K2Hg3Sn2S8 is characterized by a band gap of approximately 2.4 eV.

How wide is the band gap in KCu3S2? It's 1.46 eV.